When Sr3Fe2Br2O5 (I4/mmm, powder) is measured, the unit cell is a = 3.96 Å, c = 25.43 Å.
Researchers measured Ir0.75Cr0.25O2 (P42/mnm, 89 nm) and found that its unit cell is a = 4.49 Å, c = 3.11 Å.